| Material | $E_g$ (eV) |
|---|---|
| AgHgPS4 | 2.63 |
| Zn3P2 | 1.5 |
| P3Pd7 | 0 |
| Ag6Ge10P12 | 0.76 |